BaGe₃ has a band gap of 0 eV. It is a metal.

The accepted value for the band gap of Ba₂SnS₅ is 2.38 eV.

The conduction band of Ba0.75Sr1.25ZnWO6 lies approximately 3.58 eV above its valence band.

BaCr₂As₂ is a metal, with no band gap.

Ba₂CoO₂Ag₂Se₂ (E_g = 1.49 eV) is a semiconductor.

The band gap is 3.1 eV in Ba1.812H2.618Br, against 2.7 eV in BaSF.

What is the band gap of BaMo₆Se₈? It has none, as it is a metal.

For barium digermanide (BaGe₂), E_g = 1.0 eV.

E_g(Ba₂ZrTiO₆) = 3.3 eV.